CeAl4Ni is metallic, so its gap is 0 eV.

CePt2In7 has no gap: it is a metal.

CeCo12B6 has no gap: it is a metal.

Sr2CeIrO6 (E_g = 0.3 eV) is a narrow-gap material.

CeV2BiO8 (E_g = 1.69 eV) is a semiconductor.

For Ce6Si4S17, E_g = 2.56 eV.